The energy gap is 1.6 eV for Cs₂PdBr₆, 0 eV for Te₂Pd, 0.65 eV for PdP₂, 1.82 eV for K₂PdBr₄, 0 eV for Po, 0 eV for PrFe₄P₁₂, 1.9 eV for PrZnAsO, 2.0 eV for PrO₂, 0 eV for Pr₂Rh₃Ge₅ and 0 eV for PrOs₄As₁₂.